Table 2. Band gap of some solids
Material	Eg (eV)
barium triselenide	1.6
Ga2Se0.6Te2.4	1.2
PbS0.5Se0.5	0.33
lead(II) selenate	4.3
TlNi2Se2	0
Cs3AuP2Se8	2.24
CZGeSe (Cu2ZnGeSe4)	1.63
Tl2GeSe3	1.7
CdTl2SnSe4	1.39
aluminum selenide	3.1